| Crystal | E_g (eV) |
|---|---|
| Ir3La7 | 0 |
| LaRu2As2 | 0 |
| La3Rh4Sn13 | 0 |
| LaErS3 | 1.6 |
| Ge2Ir2La | 0 |
| LaFeSiH | 0 |
| CaLa4Ti4O15 | 3.79 |
| lanthanum(III) molybdate (La2Mo3O12) | 3.6 |
| LaPt3P | 0 |
| lanthanum tritelluride (LaTe3) | 0 |